Divanadium trioxide is a semiconductor with a bandgap of about 0.6 eV. BaTa2V2O11 is a semiconductor. Its bandgap is approximately 2.36 eV. ScV0.2P0.8O4 is a wide-gap material. Its bandgap is approximately 4.18 eV. OV3Zr3 has a bandgap of 0 eV. It is a metal.